Nickel monosilicide (NiSi) is a metal, with no band gap.

HoNiSb has a band gap of 0.15 eV.

EuNi₂P₄ is a metallic conductor, and has no band gap.

Consider nickel disulphide, which has a band gap of 0.27 eV.

The accepted value for the band gap of zirconium nickel tin (ZrNiSn) is 0.46 eV.

TaNi₂Al is a metal ($E_g$ = 0 eV).